Zn3P2 and Zn5In2S8 have band gaps of 1.5 and 2.84 eV, respectively.

Na2ZnGe2S6 possesses a band gap of 3.25 eV.

The conduction band of ZnS2 lies around 2.7 eV above its valence band.

LiZnP possesses a band gap of about 2.04 eV.

Zn0.92Cd0.08Se is a semiconductor with a band gap of 2.61 eV.

KZn2BO3Br2 has a wider band gap (5.93 eV) than ZnIn2Te4 (1.4 eV).

Another example is Cu2.10Zn1.02Ge0.77Si0.20Se4, with a band gap of 1.41 eV.

K10Zn4Ge4S17 is known to have a band gap of 3.34 eV.